compound	direction of the moments (experimental)
RbVBr3 (P63cm)	in the basal plane
GaV4S8 (R3m)	along c